| Crystal | Eg (eV) |
|---|---|
| CeClO | 3.05 |
| Ti0.95Sb0.05O2 | 3.1 |
| Ba₂Cd(BO₂)₆ | 4.59 |
| SiO₂ | 9.0 |
| Bi1.5Sb0.5YO4Cl | 2.1 |
| La₂CoIrO₆ | 0.26 |